YbOs4Sb12 is a metal, with no band gap.

For K6Sb12O18(SbS3)2, the band gap is 2.25 eV.

The accepted value for the band gap of SiSbTe3 is 0.6 eV.

Another example is Ge38Sb8I8, with a band gap of 1.16 eV.

Going from Ba2InSbSe5 to CsSbS6, the band gap rises from 1.92 eV to 2.25 eV.